CsPbBr0.6Cl2.4
Band gap: 2.79 eV

CsCdInTe₃
Band gap: 1.78 eV

Cs₂Mo₁₂Se₁₄
Band gap: 0 eV

Cs₂Ga₂Se₅
Band gap: 2.08 eV

CsH₃(SeO₃)₂
Band gap: 4.77 eV

Cs₄GeP₄Se₁₂
Band gap: 2.0 eV